Some typical values of the bandgap are 3.5 eV for CsIn0.33W1.67O6, 1.4 eV for MoWS₄, 0 eV for W and 0 eV for RhW.